BaZnBi2 is a metal (E_g = 0 eV). BaMn2Sb2 possesses an energy gap of around 0.41 eV. Ba0.999Eu0.001ClI is characterized by an energy gap of 6.26 eV. The energy gap in barium silicide (BaSi2) amounts to around 1.3 eV.